| Compound | Forbidden gap (eV) |
|---|---|
| Ba2YGaTe5 | 1.08 |
| YTaO4 | 5.1 |